Measured properties

When BaCu2GeSe4 (P3121, film) is measured, the electron affinity is 3.72 eV.
When C22H14 (P-1, film, 10 nm, (010) face) is measured, the electron affinity is 3.14 eV.
Researchers measured GaAs (F-43m, (110) face) and found that its electron affinity is 4.14 eV.
Researchers measured ZnS (F-43m, (110) face) and found that its electron affinity is 3.8 eV.